CsBe2BO3F2
Band gap: 8.23 eV

Cd0.99Be0.01Te
Band gap: 1.53 eV

TiBe2
Band gap: 0 eV

BeAu
Band gap: 0 eV